Cs2NaBiCl6 possesses a band gap of about 3.42 eV.

The band gap of GeSbBiTe4 is 0.2 eV.

Consider LaOBiS2, which has a band gap of around 1.0 eV.

Bi2Pd is a metal, with no band gap.